What is the gap of Ba3In2O5Cu2S1.5Se0.5? It is about 1.65 eV. $E_g$(BaGa4Se7) = 2.64 eV.